Reported measurements

[lab-measured] PtSn4 (Aea2, 298 K): linear thermal expansion coefficient = 16 10⁻⁶/K
[lab-measured] KAlSiO4 (P63, powder, 293 to 1123 K): linear thermal expansion coefficient = 12 10⁻⁶/K
[lab-measured] Mg (P63/mmc, polycrystal, 298 K): linear thermal expansion coefficient = 25 10⁻⁶/K
[lab-measured] Zn3V2O8 (Cmce, 298 to 873 K): linear thermal expansion coefficient = 18 10⁻⁶/K
[lab-measured] Mn2Sb (P4/nmm, along c, 295 K): linear thermal expansion coefficient = 14 10⁻⁶/K
[lab-measured] BPO4 (I-4, powder, along c, 298 to 1173 K): linear thermal expansion coefficient = 2.1 10⁻⁶/K
[lab-measured] UNiGe (Pnma, polycrystal, 300 K): linear thermal expansion coefficient = 13 10⁻⁶/K
[lab-measured] FeSO4(H2O) (C2/c, monoclinic kieserite type (alpha), along b, 293 K): linear thermal expansion coefficient = -17 10⁻⁶/K
[lab-measured] FeAl2O4 (Fd-3m, 295 K): linear thermal expansion coefficient = 5.2 10⁻⁶/K
[lab-measured] ZrB2 (P6/mmm, polycrystal, in the basal plane, 298 to 1023 K): linear thermal expansion coefficient = 6.6 10⁻⁶/K
[lab-measured] YbGaGe (P63/mmc, roughly, at room temperature, by powder diffraction): linear thermal expansion coefficient = 15 10⁻⁶/K
[lab-measured] Ho (P63/mmc, in the basal plane, 295 K): linear thermal expansion coefficient = 7 10⁻⁶/K